How wide is the forbidden gap in CsCuS6? It's 2.2 eV.

The forbidden gap of Cs2UCl6 is 3.17 eV.

The conduction band of CsInSe2 lies 2.81 eV above its valence band.

CsOs2O6 is metallic, so its forbidden gap is 0 eV.